compound	value (lab-measured) [reciprocal lattice units]
Hf(MnSn)6 (P6/mmm, powder, 2 K): Component qz of the magnetic propagation vector (0,0,qz) of the Mn helix at 2 K, where 0.5 would be the collinear + + - - antiferromagnetic stacking of Mn planes	0.481